Experiments find that HfN (Fm-3m, 295 K) has an elastic constant C11 of 679 GPa.
Experiment gives ZrSiO4 (I41/amd, zircon, 293 K) an elastic constant C11 of 431.4 GPa.
Experiments find that Y3Al5O12 (Ia-3d, 295 K) has an elastic constant C11 of 334 GPa.
Experiment gives GaPO4 (P3121) an elastic constant C11 of 66.52 GPa.